ScVO4 is characterized by a band gap of about 3.49 eV.

CrVO4 (Eg = 2.6 eV) is a semiconductor.

For TmV2BiO8, Eg = 2.61 eV.

For BiCoO3, Eg = 1.7 eV.